ZrAl is a metallic conductor, and has no gap. CuAl0.5Ga0.5O2 possesses a gap of about 2.84 eV. It takes 2.67 eV to lift an electron across the gap of copper aluminum selenide. FeGa2.724Al0.276 is a narrow-gap material whose gap is around 0.42 eV. AlFe has no gap: it is a metal. The gap of trititanium aluminide (Ti3Al) is 0 eV, as it is metallic.